The bandgap is 0.68 eV for GaAs0.2Sb0.8, 1.5 eV for Sn2SbS2I3, 0.27 eV for Mg3Sb1.4Bi0.6 and 2.25 eV for CsSbS6.